In the laboratory, Si(NiO2)2 (Pnma, 293 K) shows an elastic constant C55 of 78 GPa.

According to lab measurements, SmScO3 (Pnma) has an elastic constant C55 of 85.6 GPa.

In the laboratory, Bi2Fe4O9 (Pbam, 295 K) shows an elastic constant C55 of 41.9 GPa.

In the laboratory, ZnSb (Pbca, 300 K) shows an elastic constant C55 of 46.3 GPa.

According to lab measurements, BeAl2O4 (Pnma) has an elastic constant C55 of 151.8 GPa.

According to lab measurements, LiNiPO4 (Pnma, 295 K) has an elastic constant C55 of 70.4 GPa.